Sr2NiTeO6 has a 3.71 eV band gap. SrPt2Sb2 is a metallic conductor, and has no band gap. Sr18Ge9O5S31 is a wide-gap material whose band gap is around 3.61 eV. SrPd2Ge2 is metallic, so its band gap is 0 eV. SrCd2P2 and SrSi6N8 have band gaps of 1.29 and 3.6 eV, respectively.